Calcium magnesium silicide (CaMgSi) possesses a bandgap of 0.26 eV.

Pentatitanium trisilicide is a metal ($E_g$ = 0 eV).

For Ru₂Si₃ (orthorhombic), the bandgap is 1.08 eV.

Ba₃SiO's bandgap is 0.62 eV.